Band gap
- SmHfO2N: 2.85 eV
- Sn3N4: 1.55 eV
- BaNbO2N: 1.7 eV
- BN (hexagonal): 5.96 eV
- SrSi6N8: 3.6 eV
- Sr3.00N0.92O0.060Sb1.00: 1.15 eV
- GaN: 3.4 eV
- C22H18NPCuI: 2.3 eV
- FeC2(SN)2: 3.2 eV
- MnCN2: 3.4 eV